CuH3C4IN is a semiconductor with a band gap of 2.28 eV.

The valence and conduction bands of Li2CuMo2O8 are separated by about 1.54 eV.

What is the band gap of NdCuO2? It is approximately 3.14 eV.

Cu7GeSe5I has a band gap of 1.37 eV.

CuB2O4 is known to have a band gap of 4.0 eV.

Eg(Cu1.95Zn1.1Sn0.96Se4) = 1.01 eV.

LaNi2Cu3 has no band gap: it is a metal.

Cu3TaSe4 is characterized by a band gap of about 2.35 eV.

CuN3 has a wider band gap (4.17 eV) than Cu2O (2.1 eV).